Band gap
- YTaO4: 5.1 eV
- CsTaGeS5: 1.99 eV
- BaTa2O6: 4.1 eV
- Ta: 0 eV
- TaPdTe5: 0 eV
- PbS3Ta: 0 eV
- TaS3: 0.14 eV
- Ba2ScTaO6: 4.66 eV
- BaTaO2N: 1.8 eV
- SrTa2O6 (orthorhombic): 4.4 eV